Take the band gap of lithium peroxide (Li2O2) to be 3.0 eV.

For Bi2O3 (α), the band gap is about 2.85 eV.

Trivanadium pentoxide (V3O5) (Eg = 0.62 eV) is a semiconductor.

Scandium orthovanadate (ScVO4) exhibits a band gap of around 3.49 eV.

Neodymium gallate is known to have a band gap of about 3.8 eV.

With a band gap of about 2.12 eV, iron orthotitanate (Fe2TiO4) is a semiconductor.

UTeO has no band gap: it is a metal.

Bi2YO4Cl has a 2.5 eV band gap.

The accepted value for the band gap of PbO (tetragonal) is around 1.9 eV.

The band gap in vanadium(IV) oxide amounts to 0.65 eV.